Laboratory data

formula	value (measured) [mol% MnTe]
SnTe (Fm-3m, polycrystal): Approximate solubility limit of Mn on the Sn site of rock-salt SnTe, in mol% MnTe, for ingots annealed at 950 K; a MnTe second phase appears above it	15